Energy gap
- BaGdCuSe₃: 1.96 eV
- SbSeBr: 1.84 eV
- CsCu₅Se₃: 1.4 eV
- MnSe: 2.5 eV